The band gap of KCeSiS₄ is 2.68 eV. CeNi₂Ge₂ is metallic, so its band gap is 0 eV. CeIr₂ is a metal (E_g = 0 eV). CeOs₄P₁₂ (E_g = 0.3 eV) is a narrow-gap material. What is the band gap of CePdIn? It has none, as it is a metal. Cerium has a band gap of 0 eV. It is a metal.